Reported measurements

[measured] C6H6 (Pbca, 250 K): Normal stress along b per unit strain along a, other strains held at zero (stiffness c12; tension positive), at 250 K. With c23 and c22 it sets the small-strain response of the b axis to biaxial strain e in the (010) plane: db/b = -e(c12+c23)/c22: value = 3.52 1e10 dyn/cm2